For MnO, $E_g$ = 3.6 eV.

What is the bandgap of SrMnGe2O6? It is 3.39 eV.